Ca2.5Sr0.5Ti2O7 is a wide-gap material whose forbidden gap is 3.9 eV.

What is the forbidden gap of MgSn(OH)₆? It is around 4.09 eV.

The forbidden gap of Sn₃N₄ is approximately 1.55 eV.

Ag₂BaSnSe₄ exhibits a forbidden gap of around 1.42 eV.